With an energy gap of 1.55 eV, CsCe2CuSe4 is a semiconductor.

For Cu3DyS3, E_g = 1.6 eV.

CuInSe2 has an energy gap of 1.02 eV.

NbCu3Se4 is characterized by an energy gap of around 2.14 eV.

For Cu3PSe4, the energy gap is 1.35 eV.

Cu0.68Ga0.64Ge0.35S2 has an energy gap of 2.3 eV.

It takes about 1.61 eV to lift an electron across the energy gap of Cu2CdGeS1.6Se2.4.

UCu2Sn has an energy gap of 0 eV. It is a metal.

What is the energy gap of Cu1.1Al0.9Se1.9? It is 2.61 eV.

How wide is the energy gap in Cu3ScS3? It's approximately 1.86 eV.